What is the energy gap of cesium magnesium iodide (CsMgI3)? It is 4.8 eV.

The energy gap in Cs2SnI3.18Br2.82 amounts to about 1.52 eV.

For lutetium iodide (LuI3), the energy gap is 4.2 eV.

Iridium(III) iodide is a semiconductor whose energy gap is around 1.49 eV.

InI3 (P21/c) has a 2.71 eV energy gap.

The energy gap of antimony telluroiodide is 1.28 eV.